What is the band gap of potassium iodide? It is about 6.2 eV. Li6PS5I is known to have a band gap of 3.91 eV.